Table 6. Band gap of some solids
Material	E_g (eV)
EuZn2Sb2	0.45
AuZn	0
SrZn2P2	1.7
CsZnLaTe3	2.12
Cu2.06Zn1.02Ge0.57Si0.41Se4	1.54
copper zinc silicon selenide	2.2